The valence and conduction bands of Fe2GeS4 are separated by 1.36 eV. GeSe is a semiconductor. Its band gap is 1.16 eV. CsLaGeS4 has a wider band gap (3.6 eV) than GeV4S8 (F-43m) (0.3 eV). Ge30P16Te8 is a semiconductor with a band gap of around 0.62 eV. Zr5Ge3 has a band gap of 0 eV. It is a metal.